compound & method & value [mJ/(mol K^4)] \\
\hline
LaSiNi (I41md, polycrystal): Phonon T^3 coefficient (beta) of the low-temperature heat capacity, per mole of formula units, with all Ni replaced by Pt (LaPtSi, x = 1); unsubstituted LaNiSi gave 0.273(63) mJ/(mol K^4) in the same study. A larger beta means a lower Debye temperature & experiment & 0.392 \\